Table 1. Band gap of some solids
Material	Eg (eV)
Bi4BrI3O4	1.78
BiI3	1.7
AgPbBiTe3	0.28
BiPO4 (P21/c)	3.85
UBi2	0
Bi2Te1.584S1.416	0.2
Cs3Bi1.2Sb0.8Br9	2.47
BiCuSO	1.07
Bi2FeCrO6	1.5
RbBiS2	1.36